| compound | unit cell, lab-measured |
|---|---|
| AlB4H20N (Fddd, 240 K) | a = 9.88 Å, b = 12.65 Å, c = 14.87 Å, 8.9 Å³ per atom |
| NiCO3 (R-3c) | a = 4.61 Å, c = 14.73 Å, 9.0 Å³ per atom |
| H3CN2O (P21/c, 293 K) | 8.8 Å³ per atom |
| SrAlSi (P6/mmm, hexagonal C32 (AlB2 type), Al/Si disordered) | a = 4.22 Å, c = 4.75 Å |
| CuSbF6 (R-3) | a = 5.3 Å, c = 14.53 Å |
| Al3P3H10C7NO12F (P-1, 150 K) | 10.4 Å³ per atom |
| NaH6C3NO4 (P21/c, 293 K) | 9.1 Å³ per atom |
| K2SbSO4F3 (P212121) | a = 5.6 Å, b = 9.07 Å, c = 14.18 Å, 16.4 Å³ per atom |